The conduction band of MgAl₂S₄ lies 4.14 eV above its valence band. What is the gap of MgAlB₄? It has none, as it is a metal.